{"formula": "C5H5N (P21, 200 K)", "source": "lab-measured", "unit cell": "9.71 Å³ per atom"}
{"formula": "RuB2 (Pmmn, powder)", "source": "lab-measured", "unit cell": "a = 2.866 Å"}
{"formula": "VH9C3Se2NO7 (P21/c, 100 K)", "source": "lab-measured", "unit cell": "10.00 Å³ per atom"}
{"formula": "MnSnO3 (R-3)", "source": "lab-measured", "unit cell": "a = 5.359 Å, c = 14.505 Å, 12.02 Å³ per atom"}